BaCu2S2 exhibits a band gap of around 2.3 eV.

Another example is BaMn2As2, with a band gap of around 0.86 eV.

With a band gap of 6.2 eV, BaB2O4 is an insulator.

Ba is a metal, with no band gap.